Some typical values of the bandgap are 6.97 eV for Ba2Mg(BO2)6, 0 eV for Fe2B, 0 eV for ErNi2B2C, 2.94 eV for Ba2In2O5, 1.6 eV for BaGe7P12 and 0 eV for Ba.